## Sr2La(FeO3)3 (P-3c1, for Fe, 5 K)
Lab-measured results
ordered moment: 2.5 μB

## Ni2SiO4 (Pnma, the larger of two sites' moments, at 2 K, by neutron diffraction, on a powder, for Ni)
Lab-measured results
ordered moment: 2.1 μB